formula	band gap (experimental) [eV]
SrHgGeSe4 (Ama2, powder)	2.42
CuIn0.4Ga0.6S1.2Se0.8 (I-42d, optical absorption, 295 K)	1.71
ZnSe (F-43m, film)	2.76
CaZnSO (P63mc, experimental value quoted from Sambrook et al. 2007)	3.7